Zr₂Ir
Band gap: 0 eV

CeIrIn₅
Band gap: 0 eV

IrAs₂
Band gap: 1.0 eV

CaIrO₃
Band gap: 0.34 eV

Ti₄Ir₂O
Band gap: 0 eV

Ir₃Y
Band gap: 0 eV

IrS₂
Band gap: 0.9 eV

IrSi₃
Band gap: 0 eV

Ca₃Ir₄Ge₄
Band gap: 0 eV

Ge₁₀Ir₄Y₅
Band gap: 0 eV